In the laboratory, Sn0.87Ge0.13Se (Pnma, nanostructure, diffuse reflectance) shows a band gap of 0.92 eV.

According to lab measurements, CuInSe1.5S0.5 (I-42d, optical transmission, 295 K) has a band gap of 1.1 eV.

In the laboratory, Mg0.95Co0.05TiO3 (R-3, film, optical band gap) shows a band gap of 4.16 eV.

According to lab measurements, CdS (F-43m, nanostructure, cubic zinc blende, UV-Vis diffuse reflectance) has a band gap of 2.44 eV.